{"formula": "Sn4As3 (R-3m, in a structure assigned to a non-centrosymmetric group, by heat capacity, on a single crystal)", "source": "experimental", "superconducting temperature [K]": 1.14}
{"formula": "BaIr2P2 (I4/mmm, by resistivity and magnetisation, on a polycrystal)", "source": "experimental", "superconducting temperature [K]": 2.1}
{"formula": "Tl2Mo6Se6 (P63/m, the highest observed)", "source": "experimental", "superconducting temperature [K]": 5.8}
{"formula": "Zr2Ru3Si4 (C2/c, by resistivity, magnetisation and heat capacity, on a polycrystal)", "source": "experimental", "superconducting temperature [K]": 5.5}